| Crystal | Band gap (eV) |
|---|---|
| hafnium nickel stannide (HfNiSn) | 0.49 |
| NiC2(SN)2 | 2.5 |
| Sr2Ni0.2Zn0.8TeO6 | 4.05 |
| LaNiAsO | 0 |
| HoNiSb | 0.15 |
| Y3Ni | 0 |
| trinickel phosphide | 0 |
| NiZr | 0 |
| nickel cobalt sulphide (NiCo2S4) | 0 |
| TlNi2S2 | 0 |